Zn0.25Mn0.75Ga2Se4 is a semiconductor with a band gap of around 2.52 eV. The band gap of ytterbium manganite is 1.35 eV. Zinc manganese oxide is known to have a band gap of approximately 1.7 eV. What is the band gap of MnAl₃? It has none, as it is a metal.